Fe3Al is a metallic conductor, and has no bandgap.

Consider Al4SiC4, which has a bandgap of around 2.5 eV.

Al2Sc has no bandgap: it is a metal.

CeAl2 is metallic, so its bandgap is 0 eV.

The bandgap in Sr3AlSb3 amounts to 0.7 eV.

For Ba2CoO2Ag2Se2, Eg = 1.49 eV.